KYbSiS4 has a 2.34 eV band gap. NaAsS2 has a 2.23 eV band gap. With a band gap of about 1.6 eV, Ag5SbS4 is a semiconductor. The band gap in La2O2SO4 amounts to 5.3 eV. The valence and conduction bands of CsTaGeS5 are separated by about 1.99 eV. With a band gap of 1.38 eV, RuS1.96 is a semiconductor.